TaON (P21/c)
Band gap: 2.4 eV

Zn0.24Ga0.76N0.76O0.24
Band gap: 2.78 eV